Measured properties

[experimental] Ni (Fm-3m): Critical Re concentration above which ferromagnetism of fcc Ni disappears (approximate figure given jointly for Cr, Mo, Re and Si alloys): value = 13 at.% Re